The conduction band of TiIrSb lies approximately 2.4 eV above its valence band.

$E_g$(Al0.4Ga0.6Sb) = 1.16 eV.

Ba2Mn2Sb2O is characterized by a band gap of about 0.59 eV.

The conduction band of NaSbTe2 lies 0.47 eV above its valence band.

CoSb3 is a narrow-gap material with a band gap of approximately 0.23 eV.

It takes 2.05 eV to lift an electron across the band gap of Cs(SbS2)2.

The band gap of CuSbS2 is 1.5 eV.

CrSb has no band gap: it is a metal.

What is the band gap of Sb1.97Cr0.03Te3? It is 0.17 eV.

ZnSb2O6 has a band gap of approximately 3.38 eV.